NdMg3 (Fm-3m, for Nd, 2 K) by measurement -> ordered moment 1.3 μB
ScFeO3 (R3c, roughly, at 5 K, for Fe) by measurement -> ordered moment 3.71 μB
HoNi2B2C (I4/mmm, for Ho) by measurement -> ordered moment 8.6 μB
NaMnAs (P4/nmm, powder, tetragonal Cu2Sb-type, for Mn) by measurement -> ordered moment 4 μB
BaCu2Si2O7 (Pnma, orthorhombic, for Cu, 1.5 K) by measurement -> ordered moment 0.15 μB
Mn3O4 (I41/amd, the largest, on the Mn²⁺ site, at 4.2 K, by neutron diffraction, for Mn) by measurement -> ordered moment 4.65 μB
CaFeSeO (Cmc21, powder, for Fe, 5 K) by measurement -> ordered moment 3.52 μB
Sr2ErRuO6 (P21/c, powder, for Ru, 4.2 K) by measurement -> ordered moment 1.74 μB